[lab-measured] Y2Cl3 (C2/m, at room temperature, from optical reflectance, on a pressed powder): optical gap = 1.14 eV
[lab-measured] BaAg2SnS4 (I222, at room temperature, by diffuse reflectance, on a polycrystalline sample): optical gap = 1.77 eV
[lab-measured] Ca2Si5N8 (Cc, roughly, at an unstated temperature, by diffuse reflection, on a powder): optical gap = 4.96 eV
[lab-measured] Cd0.971Al0.029O (Fm-3m, film, optical transmission): optical gap = 2.68 eV
[lab-measured] SnO1.931Cl0.069 (P42/mnm, film, UV-vis): optical gap = 3.79 eV
[lab-measured] Cs2TeI6 (Fm-3m, powder, UV-visible absorption onset, 300 K): optical gap = 1.5 eV
[lab-measured] NaBiO3 (R-3, at an unstated temperature): optical gap = 2.6 eV
[lab-measured] MoSe2 (P63/mmc, monolayer, 1H monolayer, photoluminescence, 77 K): optical gap = 1.59 eV
[lab-measured] WSe2 (P-6m2, film, 1 layer, A exciton absorption peak): optical gap = 1.65 eV
[lab-measured] CsLiMoO4 (F-43m, optical absorption edge): optical gap = 4.2 eV
[lab-measured] Al0.56In0.03Ga0.41N (P63mc, spectroscopic ellipsometry, in the basal plane, 295 K): optical gap = 4.56 eV
[lab-measured] HfO2 (P21/c, film, 10 nm, VUV ellipsometry): optical gap = 5.9 eV
[lab-measured] K2PdC2 (P-3m1, at the absorption edge's inflection point, at an unstated temperature, by diffuse reflectance, on a powder): optical gap = 2.55 eV
[lab-measured] Ge0.7Sn0.3O2 (P42/mnm, film, Tauc plot assuming a direct transition): optical gap = 4.45 eV
[lab-measured] Cs2SnCl2.35Br3.65 (Fm-3m, diffuse reflectance): optical gap = 3.4 eV
[lab-measured] WSSe (R3m, film, 1 layer, photoluminescence band centre): optical gap = 1.84 eV